Energy gap
- ZnCd₃O₄: 2.8 eV
- CeAuSb₂: 0 eV